CuTaO3 has a 2.23 eV band gap.

TaN has a band gap of 0 eV. It is a metal.

Ta3Pt is metallic, so its band gap is 0 eV.

Ti75Ta25 is a metallic conductor, and has no band gap.

CuTa2O6 (Eg = 2.4 eV) is a semiconductor.

TaSe2 has a band gap of 0 eV. It is a metal.